Another example is Rb₂LiVO₄, with a band gap of about 3.8 eV. RbTb₂CuSe₄ is a semiconductor. Its band gap is 1.62 eV.